[experimental] C23H12F3NO6S4 (P-1, 300 K): unit cell = a = 7.927 Å, b = 8.443 Å, c = 18.761 Å
[experimental] AlAgO2 (P63/mmc): unit cell = a = 2.896 Å, c = 12.219 Å
[experimental] Na5B2P3O13 (P21): unit cell = 11.79 Å³ per atom
[experimental] SrMg2 (P63/mmc): unit cell = a = 6.475 Å, c = 10.433 Å